Band gap
- Li2MnSn3S8: 1.28 eV
- Y2NiMnO6: 1.68 eV